## PtS (P42/mmc, 1273 K): Solubility limit of Pd replacing Pt in tetragonal PtS (cooperite) at 1000 °C, Ni-free: the highest Pd content of the PtS structure, in atomic per cent (apparently of all atoms, sulfur included)
Measured results
value: 13.7 at.% Pd